Band-gap energy
- Ru2Ge3 (high-temperature): 0.34 eV
- Cu2MnGeS4: 2.21 eV
- germanium(IV) sulfide (GeS2): 3.4 eV
- GeS0.46Se0.54: 1.36 eV
- CuSm3GeS7: 2.29 eV
- manganese germanium nitride: 2.5 eV